Band gap
- RbTb2CuSe4: 1.62 eV
- RbSn2Br5: 3.08 eV
- RbNdTa2O7: 4.54 eV
- rubidium iodide: 6.1 eV
- RbEuAsS3: 2.0 eV
- rubidium iodate: 4.0 eV